Values from experiment

In1.814Sn0.186O3 (Ia-3, doped, polycrystalline In2O3, UV-Vis-NIR spectrophotometry) was studied experimentally, and its optical gap equals 3.7 eV.
As measured, Ti0.955Ta0.045O2 (I41/amd, film, transmittance and reflectance) is found to have an optical gap of 3.5 eV.
Cd0.977Al0.023O (Fm-3m, film, optical transmission) was studied experimentally, and its optical gap equals 2.2 eV.
As measured, Ag3PS4 (Pmn21, at room temperature, by diffuse reflectance) is found to have an optical gap of 2.4 eV.
InI3 (P21/c, from a Tauc plot for indirect transitions, at an unstated temperature, by diffuse reflectance, on a powder) was studied experimentally, and its optical gap equals 2.7 eV.
As measured, Ba0.95La0.05SnO3 (Pm-3m, doped, cubic perovskite, UV-visible-NIR transmittance) is found to have an optical gap of 4.1 eV.
Cd0.95Ni0.05O (Fm-3m, film, UV-visible absorption) was studied experimentally, and its optical gap equals 2.5 eV.
As measured, Gd2O3 (C2/m, roughly, at an unstated temperature, by electron energy-loss spectroscopy, on a thinned polycrystal) is found to have an optical gap of 5.1 eV.
As measured, Al2.1Ga0.9Si0.0005N3 (P63mc, film, UV-visible absorption edge, 295 K) is found to have an optical gap of 5.1 eV.
Ti0.91Ta0.09O2 (I41/amd, film, spectroscopic ellipsometry) was studied experimentally, and its optical gap equals 3.5 eV.
MoSe2 (P63/mmc, monolayer, photoluminescence, 12 K) was studied experimentally, and its optical gap equals 1.6 eV.
As measured, P (Cmce, monolayer, black phosphorus, monolayer, photoluminescence) is found to have an optical gap of 1.8 eV.
As measured, CuAlCl4 (P-42c, powder, diffuse reflectance edge) is found to have an optical gap of 4.3 eV.
Tl2Hg3Te4 (C2/c, at an unstated temperature) was studied experimentally, and its optical gap equals 0.9 eV.
As measured, ZnIn2S4 (R3m, from a fit that assumes a direct allowed transition, at 91 K, by optical absorption, on a single crystal) is found to have an optical gap of 3.0 eV.